Band gap
- KHgAs: 0.14 eV
- K6Sb12O18(SbS3)2: 2.25 eV